Measurements on MgSiO3 (Pnma, polycrystal) yield a transverse speed of sound of 6.49 km/s.